Ba3Fe2O5Cu2S2 (E_g = 1.03 eV) is a semiconductor.

What is the forbidden gap of ytterbium ferrite (YbFeO3)? It is 2.1 eV.

UFe2Si2 has no forbidden gap: it is a metal.

Ba2FeSbS5 possesses a forbidden gap of approximately 0.95 eV.